Sb2PbO6's bandgap is about 3.54 eV.

PbSeO4's bandgap is 4.3 eV.